It takes about 2.2 eV to lift an electron across the band gap of CdSiP₂.

Mn₃P is a metal, with no band gap.